Na2ZnGe2Se6 is known to have a band gap of 2.36 eV. Zn5CdSe6 is characterized by a band gap of 2.43 eV. Ag2ZnGeS4 has a band gap of 2.5 eV. Zn3V2TeO10 has a wider band gap (2.96 eV) than ZnSnP14 (1.6 eV). Zn0.9Ga0.1N0.1O0.9 is known to have a band gap of around 2.82 eV.